As measured, Fe5SiB2 (I4/mcm, roughly, at 300 K, from magnetisation measurements) is found to have a magnetic anisotropy constant of 0.3 MJ/m³. CrBr3 (R-3, at 5 K, by SQUID magnetometry, on a single crystal) was studied experimentally, and its magnetic anisotropy constant equals 0.086 MJ/m³.